The band gap of nickel sulphide (0.15 eV) is narrower than that of La2NiO4 (4.0 eV). Another example is zirconium nickel tin, with a band gap of approximately 0.46 eV. HoNi0.92Sb is a narrow-gap material. Its band gap is 0.15 eV.